CaNbO2N
Gap: 2.0 eV

Sr(ZnN)2
Gap: 1.6 eV

Cr2N
Gap: 0 eV

Ta0.5Hf0.5N0.5O1.5
Gap: 2.27 eV

Zn3WN4
Gap: 4.0 eV

RbTaN2
Gap: 2.5 eV